{"formula": "InSb (F-43m, film, 83 K): Approximate decrease of the band gap (photoluminescence peak) of InSb per 1% of Sb atoms replaced by Bi, at 83 K, with the Bi content (up to 1.9%) inferred from X-ray diffraction, which the authors think less accurate than backscattering; positive means the gap narrows", "source": "lab-measured", "value [meV per % Bi]": 20}
{"formula": "InSb (F-43m, film, 83 K): Decrease of the band gap (photoluminescence peak) of InSb at 83 K per 1% of Sb atoms replaced by Bi, for 0.8 to 1.5% Bi measured by Rutherford backscattering (approximate; positive means the gap narrows)", "source": "lab-measured", "value [meV per % Bi]": 29}
{"formula": "GaSb (F-43m, film, 295 K): Change of the room-temperature fundamental band gap E0 per 1% of Sb replaced by Bi, linear fit for 0 to 4.25% Bi; negative means the gap narrows", "source": "lab-measured", "value [meV per % Bi]": -36.5}
{"formula": "InSb (F-43m, film, 83 K): Approximate decrease of the band gap (photoluminescence peak) of InSb per 1% of Sb atoms replaced by Bi, at 83 K, for 0.8-1.5% Bi measured by Rutherford backscattering (the authors' preferred estimate); positive means the gap narrows", "source": "lab-measured", "value [meV per % Bi]": 29}